Table 3. Band-gap energy of some solids
Material	E_g (eV)
AgSbO₃ (ilmenite)	2.4
Bi0.3Sb1.7Te3	0.2